| Crystal | Band-gap energy (eV) |
|---|---|
| trinickel aluminide (Ni3Al) | 0 |
| ZrNi2Ga | 0 |
| CeNi9Si4 | 0 |
| nickel phosphorus triselenide | 1.2 |
| DyNiSb | 0.13 |
| YNMO (Y2NiMnO6) | 1.68 |